CsPbBr2.4Cl0.6 is known to have a band gap of 2.41 eV.

For CrSBr, the band gap is 1.5 eV.

NbBr₅'s band gap is about 2.0 eV.

With a band gap of approximately 2.74 eV, RbGeBr₃ is a semiconductor.

InBr possesses a band gap of 2.13 eV.

Ba1.812H2.618Br has a wider band gap (3.1 eV) than Cs₂PdBr₆ (1.6 eV).

The band gap in BiSeBr amounts to 1.5 eV.

The conduction band of BiI0.3Br0.7 lies around 0.2 eV above its valence band.

Cs₃Bi₂I₆Br₃ has a band gap of 2.05 eV.